For Bi2W2O9, E_g = 3.0 eV.

Bismuth(III) selenide has a 0.27 eV forbidden gap.

The valence and conduction bands of SrFBiS2 are separated by approximately 1.07 eV.

For bismuth monoiodide (BiI), the forbidden gap is 0.14 eV.